Values from experiment

## FePd3 (Pm-3m): Magnetic moment per average atom of Pd3Fe in the chemically disordered fcc phase (A1, Fm-3m, Fe0.25Pd0.75); the L12-ordered (Pm-3m) phase has 4.360 muB per four-atom FePd3 in the same table
Lab-measured results
value: 1.004 muB/atom